The conduction band of AgYSiS₄ lies 3.18 eV above its valence band.

Take the bandgap of Cs₂BiAgCl₆ to be approximately 2.77 eV.